Ga2Se1.2Te1.8 is a semiconductor whose bandgap is approximately 1.3 eV. The bandgap of Sc₆FeTe₂ is 0 eV, as it is metallic. The accepted value for the bandgap of Bi2Te1.6S1.4 is about 0.2 eV. The bandgap of Li₂TeS₃ is around 1.95 eV. With a bandgap of approximately 1.54 eV, Cd0.9482Zn0.0518Te is a semiconductor. Another example is La₂Te₃, with a bandgap of 1.4 eV.